C4H19Cs19Hg7N4Se19 has a bandgap of approximately 2.1 eV. CsGdZnS3 exhibits a bandgap of approximately 3.7 eV. The bandgap of CsIn0.33W1.67O6 is 3.5 eV. The accepted value for the bandgap of CsAl0.33W1.67O6 is 3.5 eV.